Table 1. Energy gap of some solids
Material	E_g (eV)
EuAuSb	0
Rb3AuP2Se8	2.22